What is the band gap of TiS3? It is 1.07 eV.

It takes about 1.55 eV to lift an electron across the band gap of Sn2SbS1.5Se0.5I3.

P2Pd3S8 has a band gap of about 2.12 eV.

CuS2 is metallic, so its band gap is 0 eV.